HfS0.51Se1.49
Bandgap: 1.35 eV

SrZnSnS4
Bandgap: 2.83 eV

Li2EuGeS4
Bandgap: 2.54 eV

TlS2
Bandgap: 1.4 eV